It takes 4.12 eV to lift an electron across the energy gap of Li4MgGe2S7. Li2CdSiS4 is a wide-gap material whose energy gap is 3.76 eV. Li2PbSiS4's energy gap is 2.51 eV. The energy gap in lithium indium sulfide amounts to about 3.57 eV. The energy gap of LiLa3GeS7 is 3.02 eV. For Li3GaP2, the energy gap is around 2.18 eV. Eg(LiIn2CuSe4) = 1.5 eV. What is the energy gap of lithium selenogallate (LiGaSe2)? It is about 3.57 eV. Lithium iodate (LiIO3) has a wider energy gap (4.37 eV) than Li2PdO3 (2.29 eV).